Values from experiment

compound	unit cell (lab-measured)
Co0.1Zn0.9Fe2O4 (Fd-3m, 295 K)	a = 8.434 Å
KLiC2 (Pmmn)	c = 6.468 Å
NdGaO3 (Pnma, 295 K)	c = 5.428 Å
SrFe12O19 (P63/mmc, M-type hexaferrite (magnetoplumbite), 300 K)	c = 23.04 Å
Cs2NaErF6 (Fm-3m)	a = 9.045 Å
MnBPbO4 (Pnma, 299 K)	a = 6.706 Å, b = 5.943 Å, c = 8.642 Å, 12.30 Å³ per atom
Ba0.9Sr0.1MoO4 (I41/a)	c = 12.69 Å
PdTe (P63/mmc, powder, hexagonal NiAs-type, 300 K)	a = 4.153 Å, c = 5.673 Å
Mn5O8 (C2/m, powder)	a = 10.34 Å, b = 5.72 Å, c = 4.85 Å
ZrC0.86O0.14 (Fm-3m)	a = 4.691 Å
Se (P3221, powder)	a = 4.366 Å, c = 4.954 Å
TeRh (P63/mmc)	a = 3.99 Å, c = 5.66 Å, 19.51 Å³ per atom
Y1.84Er0.14Zr0.02O3 (Ia-3, doped, cubic yttria (bixbyite))	a = 10.596 Å
CaTiSiO5 (P21/c, 300 K)	a = 6.556 Å
PuZn2 (Fd-3m)	a = 7.76 Å, 19.47 Å³ per atom
Zr5Ge3 (P63/mcm, powder, hexagonal Mn5Si3-type)	a = 8.049 Å, c = 5.613 Å
BaYCuTe3 (Cmcm)	a = 4.401 Å, b = 14.706 Å, c = 11.287 Å, 30.44 Å³ per atom
Na2LuC2O6F (C2/c, 293 K)	12.53 Å³ per atom
CsTaWO6 (Fd-3m)	a = 10.361 Å
Sr5Cd3 (I4/mcm)	a = 8.717 Å, c = 16.601 Å, 39.42 Å³ per atom
Rb2ZrF6 (P-3m1)	a = 6.16 Å, c = 4.82 Å, 17.60 Å³ per atom
Ir0.96Co0.04O2 (P42/mnm, film)	a = 4.466 Å
CsAu3S2 (P-3m1)	a = 6.192 Å, c = 5.08 Å, 28.11 Å³ per atom
Sr2ScO3CuS (P4/nmm, powder)	c = 15.37 Å
PdPb2 (I4/mcm)	a = 6.865 Å, c = 5.844 Å, 22.95 Å³ per atom
Co21B6Sb2 (Fm-3m)	a = 10.594 Å, 10.25 Å³ per atom
C5H8NO4 (P-1, 293 K)	8.77 Å³ per atom
Cs2OsBr6 (Fm-3m, 80 K)	a = 10.576 Å
C9H7FeO4 (P-1, 150 K)	10.16 Å³ per atom
Ni0.45Cu0.55 (Fm-3m, film)	a = 3.561 Å
La3SiAgSe7 (P63)	a = 10.576 Å, c = 5.987 Å, 24.16 Å³ per atom
Sc0.18Al0.82N (P63mc, 28 nm)	c = 4.99 Å